AlTh2 is metallic, so its band gap is 0 eV.

Rh3Th7 is a metal, with no band gap.

Thorium dicarbide is a metal ($E_g$ = 0 eV).

For thorium(IV) nitride, $E_g$ = 1.7 eV.

$E_g$(Bi2Te2S) = 0.22 eV.

What is the band gap of ZnSe0.91Te0.09? It is about 2.42 eV.